Pb0.94Ge0.06Se has a 0.28 eV forbidden gap.

Sr1.31Pb0.69GeSe4 is a semiconductor with a forbidden gap of about 1.65 eV.